The accepted value for the band gap of Tl2Hg3Se4 is around 1.57 eV. The band gap of SnS1.76Se0.24 is 1.95 eV. Another example is KCeSe4, with a band gap of 1.59 eV. For CdIn2Se4 (α), E_g = 1.51 eV. The valence and conduction bands of Cd0.56Mg0.44Se are separated by 2.7 eV. Ytterbium monoselenide is a semiconductor with a band gap of about 1.35 eV.